La₂Te₃ has a 1.4 eV bandgap.

La3Ga5.5Nb0.5O14 is a wide-gap material with a bandgap of around 3.95 eV.